Experimental results

Q: What linear thermal expansion coefficient has been measured for HfC (Fm-3m, polycrystal, 298 to 885 K)?
A: 6.6 10⁻⁶/K.